Measured properties

Experiments find that Ti0.958Nb0.112Al0.930 (P4/mmm) has a unit cell of c = 4.063 Å. Experiments find that Li2CaSiO4 (I-42m) has a unit cell of a = 5.047 Å, c = 6.486 Å, 10.33 Å³ per atom. Experiment gives Gd3CoNi (C2/m, 293 K) a unit cell of a = 13.407 Å, b = 3.812 Å, c = 9.535 Å. Experiments find that CaZn2 (Imma) has a unit cell of a = 4.591 Å, b = 7.337 Å, c = 7.667 Å. Experiment gives CeBMoO6 (P21/c, 173 K) a unit cell of 12.64 Å³ per atom. Experiments find that SrC2 (I4/mmm, powder) has a unit cell of a = 4.114 Å, c = 6.766 Å. Experiments find that Tl4Bi2S5 (Pnma) has a unit cell of a = 16.76 Å, b = 4.09 Å, c = 17.396 Å, 27.10 Å³ per atom. Experiment gives UAl3 (Pm-3m) a unit cell of a = 4.253 Å, 19.23 Å³ per atom. Experiment gives Ba2NdNbO6 (C2/m, powder) a unit cell of b = 6.045 Å. Experiments find that S8O (Pca21) has a unit cell of a = 13.197 Å, b = 7.973 Å, c = 8.096 Å, 23.66 Å³ per atom. Experiment gives Ba3Ta2S8 (P2/m) a unit cell of 25.06 Å³ per atom. Experiments find that Sr4As3 (Pbam) has a unit cell of a = 12.185 Å, b = 12.775 Å, c = 10.958 Å, 30.46 Å³ per atom. Experiments find that NaSmP2H4CO7 (P21/c, 100 K) has a unit cell of 10.53 Å³ per atom. Experiment gives K2Ge2Se5 (P21/m) a unit cell of a = 10.202 Å, b = 11.544 Å, c = 9.806 Å. Experiment gives Y2O3 (Ia-3) a unit cell of a = 10.601 Å, 14.89 Å³ per atom. Experiments find that Nb0.86Ti0.14N (Fm-3m, 10 nm) has a unit cell of a = 4.336 Å. Experiment gives Ag2Pd3S (P4132, powder) a unit cell of a = 7.247 Å. Experiments find that SmAgAs2 (Pnma, powder) has a unit cell of b = 3.98 Å. Experiment gives Th0.47Nd0.43Ce0.10O1.785 (Ia-3, C-type bixbyite, 300 K) a unit cell of a = 11.167 Å. Experiments find that CaCu3Pt4O12 (Im-3) has a unit cell of a = 7.489 Å, 10.50 Å³ per atom. Experiments find that SrPrFeRuO6 (Pnma, 300 K) has a unit cell of a = 5.546 Å. Experiments find that MgV2O6 (C2/m, powder) has a unit cell of a = 9.28 Å, b = 3.501 Å, c = 6.731 Å. Experiments find that Nd2NiO4 (Cmce) has a unit cell of a = 5.471 Å, b = 12.211 Å, c = 5.465 Å, 13.04 Å³ per atom. Experiment gives In0.95Hg0.05 (I4/mmm, 78 K) a unit cell of c = 4.853 Å.